Table 9. Gap of some solids
Material	$E_g$ (eV)
Sr2GaO3CuSe	1.86
Cu2GeS0.6Se2.4	1.07
Ba2SrSc2Cu2S2O5	3.12
CeCu3Al2	0
Ti0.96Cu0.04O2	3.06
CsCe2CuSe4	1.55